| Crystal | $E_g$ (eV) |
|---|---|
| Y₃Pd | 0 |
| SrY₂O₄ | 6.1 |